The accepted value for the band gap of MnSb2S4 is 1.0 eV. Mn4Ta2O9 possesses a band gap of approximately 3.5 eV. For Mg0.457Mn0.543SiN2, $E_g$ = 3.6 eV. Take the band gap of MnP4 (C2/c) to be 0.28 eV. With a band gap of 1.93 eV, Na2MnGe2Se6 is a semiconductor. BaMn2Sb2 is characterized by a band gap of about 0.41 eV. LiMgBi is a narrow-gap material whose band gap is approximately 0.4 eV. For Hg3Mg5, the band gap is zero. The band gap of magnesium difluoride (MgF2) is 12.2 eV. HgMg is a metal ($E_g$ = 0 eV).